Another example is Ca2FeClO3, with a forbidden gap of 2.19 eV. Going from EuC4O4 to Sr2GeGa2S6O, the forbidden gap rises from 2.64 eV to 3.15 eV. Neodymium stannate ($E_g$ = 3.5 eV) is a wide-gap material. The forbidden gap in barium zirconium oxide (BaZrO3) amounts to approximately 5.3 eV. It takes around 2.06 eV to lift an electron across the forbidden gap of neodymium orthoferrite. Another example is vanadium dioxide, with a forbidden gap of around 0.65 eV. For LaOCuS, the forbidden gap is approximately 3.1 eV. Monostrontium ruthenate (SrRuO3) has a forbidden gap of 0 eV. It is a metal. The accepted value for the forbidden gap of chromium sesquioxide is about 3.4 eV.